| Material | Gap (eV) |
|---|---|
| CsPbBr2.4Cl0.6 | 2.41 |
| RbPb2Br5 | 3.51 |